| Crystal | Eg (eV) |
|---|---|
| Fe₂Ge₂La | 0 |
| LaZnAsO | 1.5 |